SrCdSnS4
Band gap: 2.05 eV

Sr3Ti2O5F4
Band gap: 3.51 eV

SrSiN2
Band gap: 4.2 eV

SrZnSiSe4
Band gap: 1.93 eV

Ba0.75Sr1.25ZnWO6
Band gap: 3.58 eV

SrCu2O2
Band gap: 3.3 eV

Sr2MnGe2O7
Band gap: 3.5 eV

Sr
Band gap: 0 eV

SrB4O7
Band gap: 10.33 eV

SrNi5As3
Band gap: 0 eV